Cu2ZnSiTe4 possesses a gap of 1.47 eV.

For InTe, $E_g$ = 0.22 eV.

The conduction band of Te2P2O9 lies approximately 4.3 eV above its valence band.

GdTe has no gap: it is a metal.

CuSeTe is a metal ($E_g$ = 0 eV).

The valence and conduction bands of ZnIn2Te4 are separated by 1.4 eV.

Cu3YTe3 is a semiconductor whose gap is around 0.72 eV.

The gap of PbTe0.55Se0.35S0.1 is around 0.32 eV.

Ga2SeTe2 is characterized by a gap of around 1.27 eV.

Consider Cr2Ge2Te6, which has a gap of 0.6 eV.